Ce2Sn5 is a metal (E_g = 0 eV). The conduction band of Nb2SnO6 lies around 2.3 eV above its valence band. What is the band gap of CoSn? It has none, as it is a metal. NbNi2Sn is a metallic conductor, and has no band gap.